- La5Cu6O4S7 (Imma, powder, orthorhombic layered oxysulfide, diffuse reflectance, 298 K): optical gap (experimental) 2.0 eV
- LiF (Fm-3m, at an unstated temperature): optical gap (experimental) 12.61 eV
- K2ZnS2 (Ibam, powder, diffuse reflectance): optical gap (experimental) 3.9 eV
- WSe2 (P63/mmc, monolayer, micro-photoluminescence, 300 K): optical gap (experimental) 1.66 eV
- La2Sn2O7 (Fd-3m, from a plot of α² for direct transitions, at an unstated temperature, by spectroscopic ellipsometry, on an epitaxial film): optical gap (experimental) 4.2 eV
- Cs2NaCeCl6 (Fm-3m, nanostructure, UV-vis absorption): optical gap (experimental) 3.52 eV
- Cu2MnGeS4 (Pmn21, from a fit that takes the gap as direct, at an unstated temperature, by diffuse reflectance, on a powder): optical gap (experimental) 2.21 eV
- C38H16O4 (P-1, film, UV-vis absorption onset): optical gap (experimental) 2.1 eV
- SnO2 (P42/mnm, nanostructure, diffuse reflectance): optical gap (experimental) 3.4 eV
- BaYSi4N7 (P63mc, for creating an exciton, at an unstated temperature, by diffuse reflectance): optical gap (experimental) 4.9 eV
- CaFeSeO (Pnma, taking the gap as indirect, at room temperature, by optical absorption, on a single crystal): optical gap (experimental) 1.83 eV
- Gd1.9Tb0.1O2S (P-3m1, doped, hexagonal, UV-vis diffuse reflectance): optical gap (experimental) 4.09 eV
- BaGdCuSe3 (Cmcm, at an unstated temperature, by diffuse reflectance): optical gap (experimental) 1.96 eV
- Co2GeO4 (Fd-3m, at an unstated temperature, by diffuse reflectance spectroscopy): optical gap (experimental) 3.16 eV
- KHfCuS3 (Cmcm, roughly, at an unstated temperature, by diffuse reflectance, on a powder): optical gap (experimental) 1.7 eV
- Cs2SnIBr5 (Fm-3m, UV-vis-NIR absorption edge): optical gap (experimental) 2.36 eV